Table 5. Band gap of some solids
Material	E_g (eV)
Ba2FeSbS5	0.95
Ba2TeO	2.93
Ba1.8H2.6I	3.1
Ba2Si5N8	4.43
BaZrO3	5.3
Ba2In2Si3O10S	4.64